Table 4. Band gap of some solids
Material	Eg (eV)
NaSnAs	0.65
sodium antimonate (NaSbO3)	3.6
sodium chloride	8.7
Na2Ga2GeS6	3.29
NaRhO2	1.8
Rb3Na(MoO4)2	4.84
sodium orthothiostannate	3.25
Na3Sn2ClF6	3.88
sodium bromate (NaBrO3)	4.85
Na6Pb3(PS4)4	2.7